Beryllium oxide (BeO) is an insulator. Its band gap is around 10.6 eV. Another example is CsAl0.33W1.67O6, with a band gap of about 3.5 eV. The conduction band of Ge0.969Ga0.026Mo0.005O2 lies about 4.6 eV above its valence band. Diniobium pentoxide's band gap is 3.4 eV.